AgCrO2 has an energy gap of 1.68 eV.

PdCrO2 has no energy gap: it is a metal.